Laboratory data

Experiments find that Li10Ge(PS6)2 (P42/nmc, 300 K) has a unit cell of a = 8.709 Å, c = 12.617 Å.
Experiments find that Na6Cu9P8O32 (P-1) has a unit cell of 11.40 Å³ per atom.
Experiment gives Rb6Ba4Cu12Se13 (Im-3, 273 K) a unit cell of a = 12.174 Å, 25.77 Å³ per atom.
Experiments find that Mn3P (I-4) has a unit cell of a = 9.178 Å, c = 4.608 Å, 12.13 Å³ per atom.